Laboratory data

composition	unit cell (experimental)
Li3CeBi2 (P-3m1)	a = 4.679 Å, c = 7.478 Å
UPbSe2O8 (Pmc21, 293 K)	a = 11.991 Å, b = 5.781 Å, c = 11.252 Å, 16.25 Å³ per atom
Na3BP2O8 (C2/c)	11.78 Å³ per atom
SrZrO3 (Pnma, powder, orthorhombic perovskite, Pnma setting)	a = 5.821 Å, b = 8.208 Å, c = 5.801 Å